Take the bandgap of indium(III) arsenide (InAs) to be 0.36 eV.

Take the bandgap of KInSnS4 to be approximately 2.3 eV.

The bandgap in InGaZn9O12 amounts to 3.02 eV.

Co3In2S2 has a bandgap of 0 eV. It is a metal.

Ba2BiInS5 is characterized by a bandgap of 1.55 eV.

Indium monophosphide is characterized by a bandgap of about 1.35 eV.

What is the bandgap of CdIn2Se4 (α)? It is 1.51 eV.

What is the bandgap of Ba5In4Te4S7? It is 2.13 eV.

The bandgap in indium germanate amounts to 4.43 eV.

Indium sesquioxide has a 2.8 eV bandgap.